The band gap of palladium diphosphide is 0.65 eV. For Li3InP2, E_g = 1.99 eV.